Laboratory data

Pb0.8Sn0.2Se0.8Te0.2 (Fm-3m) by measurement -> mean speed of sound 1.956 km/s
La2Zr2O7 (Fd-3m, polycrystal, 98.75% dense) by measurement -> mean speed of sound 4.126 km/s
Ga (Cmce, 4.2 K) by measurement -> mean speed of sound 2.965 km/s
InGeTe3 (R-3, polycrystal) by measurement -> mean speed of sound 1.891 km/s
Ca3Al2Si3O12 (Ia-3d) by measurement -> mean speed of sound 5.981 km/s
KCu4S3 (P4/mmm, polycrystal) by measurement -> mean speed of sound 2.098 km/s